Sr5Nb4O15
Gap: 4.04 eV

BiOBr0.875I0.125
Gap: 2.0 eV

silver aluminate (AgAlO2)
Gap: 2.95 eV

CsLa2Ti2NbO10
Gap: 3.85 eV

trilead tetraoxide (Pb3O4)
Gap: 2.14 eV

lutetium monosilicate (Lu2SiO5)
Gap: 6.6 eV

lithium indium oxide
Gap: 4.0 eV

Al2SiO5
Gap: 9.4 eV

Bi2CrO6
Gap: 2.05 eV

Mn(SbO2)2
Gap: 2.65 eV